For Cu6Si6O18, Eg = 3.52 eV.

Take the band gap of B6Si to be 0.5 eV.